Cu3O4V
Band gap: 1.17 eV

BiCuSO
Band gap: 1.07 eV

BaCuSeF
Band gap: 3.0 eV

Cu3LuS3
Band gap: 1.5 eV

BaCuSF
Band gap: 3.2 eV

Cu2PbSiS4
Band gap: 1.69 eV